Table 6. Energy gap of some solids
Material	$E_g$ (eV)
Sr3Sc2Cu2S2O5	3.14
LaS	0
Re6S8Br2	1.7
PbGeS3	2.57
HfS2	1.96
V0.3333TiS2	0
Ba2BiInS5	1.55
TlS	0.9
Cu3YS3	1.78
La3AsS5Br2	2.83